Table 6. Band gap of some solids
Material	$E_g$ (eV)
Rb7Sb3Cl16	3.27
KSnSb	0.54
SbAs	0
RhSc	0